The bandgap is 0.4 eV for palladium diselenide, 0 eV for PdSbSe, 0 eV for PdMn and 0 eV for EuPdIn.